MgAlB4 is a metal (Eg = 0 eV).

AlPt is metallic, so its band gap is 0 eV.